The band gap is 4.88 eV in Li₂Cd₃(SeO₃)₄, against 2.31 eV in LiGaTe₂. What is the band gap of CaLiAu? It has none, as it is a metal. For Li₂SrSiS₄, Eg = 3.94 eV. For Li₂MgGeO₄, the band gap is about 5.47 eV. What is the band gap of LiMgBi? It is about 0.4 eV. It takes approximately 13.7 eV to lift an electron across the band gap of LiF. Going from Li₂RuO₃ to Li₂ZnSnS₄, the band gap rises from 0.11 eV to 2.87 eV. NaLiZnS₂'s band gap is 3.41 eV.